Measured properties

In the laboratory, Zn3P2 (P42/nmc) shows a refractive index of 3.3.
According to lab measurements, Ca5P3O12F (P63/m, at 589 nm, along c) has a refractive index of 1.63.
According to lab measurements, HCN (Imm2, film, at 670 nm, 120 K) has a refractive index of 1.428.
According to lab measurements, GaN (P63mc, in the basal plane, 300 K) has a refractive index of 2.29.
According to lab measurements, FeH4(ClO)2 (C2/m, at 589 nm, middle principal value) has a refractive index of 1.633.
According to lab measurements, BaMg(CO3)2 (R-3m, at 589 nm, in the basal plane, 298 K) has a refractive index of 1.694.
In the laboratory, Te (P3121, at 10000 nm, in the basal plane, 295 K) shows a refractive index of 4.796.
In the laboratory, KHSO4 (Pbca, at 589 nm, greatest principal value) shows a refractive index of 1.491.
In the laboratory, KFeSi3O8 (P-1, at 589 nm, greatest principal value) shows a refractive index of 1.605.
According to lab measurements, KTa0.63Nb0.37O3 (Pm-3m, at 1539 nm) has a refractive index of 2.1877.
According to lab measurements, ZnO (P63mc, film, at 500 nm, hexagonal (wurtzite)) has a refractive index of 2.01.
According to lab measurements, KCuCl3 (P21/c, at 589 nm, middle principal value) has a refractive index of 1.78.